Table 6. Band gap of some solids
Material	$E_g$ (eV)
BaHf0.331Zr0.669S3	1.88
KZrCuSe₃	0.9
ZrW₂O₈	4.0
Li0.02Mg0.99Zr0.99N2	2.0
ZrTe₃	0
Zr₅Ge₃	0